Measurements on CaRhO3 (Cmcm, calorimetric) yield a Debye temperature of 524 K.
Measurements on Au0.15Pd0.85Te2 (P-3m1, calorimetric) yield a Debye temperature of 210 K.